| Crystal | Bandgap (eV) |
|---|---|
| ZnGa2Te4 | 1.35 |
| Li0.2Zn0.8Ge1.2Ga0.8N3 | 3.16 |
| CuAl0.5Ga0.5O2 | 2.84 |
| URhGa | 0 |
| GaP | 2.26 |
| EuGa2Te4 | 1.1 |
| Ga2Sn2S5 | 2.14 |
| TlGaS2 | 2.45 |
| Ga3Zr | 0 |
| LiGa0.55In0.45Te2 | 1.84 |